Laboratory data

Experiment gives ZrC (Fm-3m, polycrystal) a nanoindentation hardness of 31 GPa.